The conduction band of CaFe2O4 lies 1.9 eV above its valence band. Ca2CuO3 has a 1.7 eV bandgap. CaIrSi3 is a metal (Eg = 0 eV). Ca2SnS4 and CaF2 have bandgaps of 2.32 and 12.0 eV, respectively. CaLa2S4 (Eg = 2.7 eV) is a semiconductor. The bandgap of CaTiO3 is approximately 3.5 eV. CaSe is a wide-gap material with a bandgap of 3.85 eV. Ca3Mn2O7 has a bandgap of 1.29 eV. The accepted value for the bandgap of Ca2Sb2O7 is about 4.02 eV.